Forbidden gap
- magnesium silicide (Mg₂Si): 0.78 eV
- silicon triboride (SiB₃): 2.0 eV